Reported measurements

According to lab measurements, Cr2FeS4 (Fd-3m, powder, for Fe, 4 K) has an ordered moment of 3.7 μB.

According to lab measurements, NiS2 (Pa-3, powder, for Ni, 4.2 K) has an ordered moment of 1.2 μB.

According to lab measurements, EuPt2 (Fd-3m, for Eu) has an ordered moment of 7 μB.

According to lab measurements, UPd2Al3 (P6/mmm, hexagonal, for U) has an ordered moment of 0.85 μB.

In the laboratory, CeSi2Pt (Cmcm, averaged over a spin-density wave, at 0.3 K, by neutron diffraction, on a polycrystal, for Ce) shows an ordered moment of 0.45 μB.

In the laboratory, Mn3GaC (Pm-3m, for Mn) shows an ordered moment of 1.8 μB.

According to lab measurements, EuCo2As2 (I4/mmm, at a low temperature, by neutron diffraction, for Eu) has an ordered moment of 7.3 μB.

According to lab measurements, Ba2YbRuO6 (Fm-3m, powder, for Ru, 10 K) has an ordered moment of 2.6 μB.

According to lab measurements, SrFeO3 (Pm-3m, cubic perovskite, for Fe, 2 K) has an ordered moment of 3 μB.

According to lab measurements, Fe2AlB2 (Cmmm, for Fe, 5 K) has an ordered moment of 1.2 μB.

In the laboratory, NaMnFeF6 (P321, powder, for Fe, 2 K) shows an ordered moment of 4.3 μB.

According to lab measurements, Gd(CoB)2 (I4/mmm, for Gd) has an ordered moment of 6.4 μB.

In the laboratory, TbTiGe (P4/nmm, powder, for Tb, 2 K) shows an ordered moment of 9 μB.

In the laboratory, GdB6 (Pm-3m, by neutron diffraction, for Gd) shows an ordered moment of 6.9 μB.

According to lab measurements, DyFe6Sn6 (Cmcm, powder, for Fe, 3.6 K) has an ordered moment of 2.6 μB.

In the laboratory, UNiGa (P-62m, for U, 10 K) shows an ordered moment of 1.3 μB.

In the laboratory, LaMnSi (P4/nmm, powder, for Mn, 1.4 K) shows an ordered moment of 3.3 μB.

In the laboratory, SrMn0.9Zn0.1Sb2 (Pnma, doped, orthorhombic Pnma, for Mn) shows an ordered moment of 3.9 μB.

According to lab measurements, V2O3 (C2/c, for V) has an ordered moment of 1.2 μB.

According to lab measurements, NpSb (Fm-3m, polycrystal, for Np) has an ordered moment of 2.5 μB.

According to lab measurements, Cu2Fe2Ge4O13 (P21/m, at 1.5 K, by neutron diffraction, on a single crystal, for Cu) has an ordered moment of 0.38 μB.

According to lab measurements, Mn2.85Ga1.15 (I4/mmm, for Mn) has an ordered moment of 2.8 μB.

According to lab measurements, HoMnSi (Pnma, at 2 K, by neutron diffraction, for Mn) has an ordered moment of 2.7 μB.

According to lab measurements, Sr2Cu(ClO)2 (I4/mmm, at a low temperature, by neutron scattering, for Cu) has an ordered moment of 0.34 μB.